Laboratory data

composition & method & band gap [eV] \\
\hline
YTaN2O (Pnma, diffuse reflectance) & experiment & 2.1 \\
In0.536Ga0.464As (F-43m, film, zinc blende, optical absorption, 4 K) & experiment & 0.8 \\